{"formula": "C2H8N2 (P21/c)", "source": "measured", "melting point [K]": 284.3}
{"formula": "C14H8S6 (P21/c)", "source": "measured", "melting point [K]": 447}
{"formula": "HfV2 (Fd-3m, polycrystal)", "source": "measured", "melting point [K]": 1823}
{"formula": "Cs2CrO4 (P63/mmc)", "source": "measured", "melting point [K]": 1236}
{"formula": "OsB2 (Pmmn)", "source": "measured", "melting point [K]": 2143}
{"formula": "TmBi (Fm-3m)", "source": "measured", "melting point [K]": 2010}
{"formula": "CdBr2 (R-3m)", "source": "measured", "melting point [K]": 841}
{"formula": "Zn3As2 (Fm-3m)", "source": "measured", "melting point [K]": 1295}
{"formula": "ThS (Fm-3m, polycrystal)", "source": "measured", "melting point [K]": 2608}
{"formula": "RbReO4 (I41/amd)", "source": "measured", "melting point [K]": 871}
{"formula": "C26H18Se2 (P-1)", "source": "measured", "melting point [K]": 400}
{"formula": "NaY(WO4)2 (I-4)", "source": "measured", "melting point [K]": 1473}
{"formula": "Mg2Si (Fm-3m)", "source": "measured", "melting point [K]": 1375}
{"formula": "Nb2O5 (P2/m, powder)", "source": "measured", "melting point [K]": 1757}
{"formula": "Tl9SbTe6 (I4/m, polycrystal)", "source": "measured", "melting point [K]": 790}
{"formula": "Cu2SiS3 (Cmc21)", "source": "measured", "melting point [K]": 1198}
{"formula": "Cs(Bi2Te3)2 (C2/m, powder)", "source": "measured", "melting point [K]": 818}
{"formula": "C7H9N (C2/c)", "source": "measured", "melting point [K]": 266.8}
{"formula": "YGa2 (P6/mmm)", "source": "measured", "melting point [K]": 1623}
{"formula": "GdAu (Pm-3m)", "source": "measured", "melting point [K]": 1858}
{"formula": "Li2Ca (P63/mmc)", "source": "measured", "melting point [K]": 512}
{"formula": "Gd2O3 (Im-3m)", "source": "measured", "melting point [K]": 2712}
{"formula": "CeMg3 (Fm-3m, roughly)", "source": "measured", "melting point [K]": 1070}
{"formula": "PBr3O (Pnma)", "source": "measured", "melting point [K]": 329}
{"formula": "NaOH (Fm-3m)", "source": "measured", "melting point [K]": 594}
{"formula": "YBr3 (R-3)", "source": "measured", "melting point [K]": 1177}
{"formula": "LiI (Fm-3m)", "source": "measured", "melting point [K]": 742}
{"formula": "Pb0.67Cd0.33F2 (Fm-3m)", "source": "measured", "melting point [K]": 1023}
{"formula": "Li3BN2 (P21/c)", "source": "measured", "melting point [K]": 1189}
{"formula": "PuAl2 (Fd-3m)", "source": "measured", "melting point [K]": 1813}
{"formula": "C17H20N2O4 (P21/c)", "source": "measured", "melting point [K]": 407}
{"formula": "C4H6O2S2 (P-1)", "source": "measured", "melting point [K]": 350}